Fe3Th7 is a metal (Eg = 0 eV). What is the forbidden gap of Fe1.4Ga0.6O3? It is 2.46 eV. CuFeO2 is a semiconductor whose forbidden gap is 1.5 eV. For CeFe2Ge2, the forbidden gap is zero. FeSi4P4 is a semiconductor whose forbidden gap is approximately 1.18 eV. How wide is the forbidden gap in FeS? It's 0.1 eV.